Bandgap
- LiIn(IO3)4: 4.27 eV
- Tl4PbI6: 2.35 eV